Cr2GaC has no bandgap: it is a metal.

BaCr2As2 has a bandgap of 0 eV. It is a metal.

The bandgap of CrSi is 0 eV, as it is metallic.

ErCrO3 (E_g = 3.28 eV) is a wide-gap material.

Cr2N is metallic, so its bandgap is 0 eV.

CrSbS3 exhibits a bandgap of 0.9 eV.